Values from experiment

[experimental] Cs3Sb (Fm-3m, film): work function = 1.5 eV
[experimental] Pt (Fm-3m, (110) face): work function = 5.53 eV
[experimental] LiCoO2 (R-3m, film): work function = 5.1 eV
[experimental] CH6NSnBr3 (Pm-3m, film): work function = 4.6 eV
[experimental] Si (Fd-3m, (100) face): work function = 4.9 eV
[experimental] LaB5.86 (Pm-3m, (111) face, 300 K): work function = 2.8 eV
[experimental] Al (Fm-3m, surface, (111) face, fcc): work function = 4.25 eV
[experimental] Nb (Im-3m, (100) face): work function = 3.97 eV
[experimental] Bi2Te3 (R-3m, ceramic, rhombohedral): work function = 5.01 eV
[experimental] CoSi2 (Fm-3m, film, (111) face): work function = 4.75 eV
[experimental] In2Se3 (R3m, 3-layer polytype): work function = 4.1 eV
[experimental] Al (Fm-3m, (100) face): work function = 4.2 eV
[experimental] Mn (I-43m, film, 295 K): work function = 4.1 eV
[experimental] CsSnI3 (Pnma, film): work function = 5.02 eV
[experimental] Pd (Fm-3m, (100) face): work function = 5.65 eV
[experimental] GdB6 (Pm-3m, (001) face): work function = 3.8 eV